Some typical values of the band-gap energy are 1.44 eV for Tl2SnS3 and 0 eV for Co3In2S2.